Values from experiment

By experiment, one obtains for C12H12N2O8U (P-1, 210 K) a unit cell of 10.22 Å³ per atom.